YMn2O5 possesses a band gap of around 1.21 eV.

The valence and conduction bands of Zn0.51Ga0.49N0.49O0.51 are separated by 2.65 eV.